Band gap
- tellurium trioxide: 3.25 eV
- copper gallium telluride: 1.23 eV
- Rh₂Te: 0 eV
- Tl₅Te₃: 0 eV
- thulium(II) telluride (TmTe): 0.3 eV
- dirubidium telluride: 3.3 eV
- PbTe0.5Se0.35S0.15: 0.33 eV
- Zn₃V₂TeO₁₀: 2.96 eV
- Bi2Te1.5S1.5: 0.2 eV
- Sn1.03Te: 0.21 eV